Mg₃Sb₂ has a 0.82 eV band gap. Na₄MgSi₂Se₆ (Eg = 2.85 eV) is a semiconductor. The band gap of Zn0.5Mg0.5Ga2O4 is 4.75 eV. LaMg0.6667Ta0.3333O3 is a wide-gap material. Its band gap is 4.6 eV. What is the band gap of Mg3Sb1.2Bi0.8? It is 0.24 eV. How wide is the band gap in Lu₂S₃? It's 3.18 eV.